Band gap
- TbMn₂O₅: 1.4 eV
- TbV₂BiO₈: 2.62 eV